Table 3. Band gap of some solids
Material	Eg (eV)
CsSnIBr2	1.65
Cs3Cu2I5	3.8
InSbSe3	1.1
InAs0.81P0.19	0.56
Zn5In2S8	2.84
ZnIn2S4 (hexagonal)	2.29
In2Se3 (R3m)	1.35
InSb2S4Cl	1.8
thallium indium ditelluride	0.86
Al0.66In1.34Se3	2.2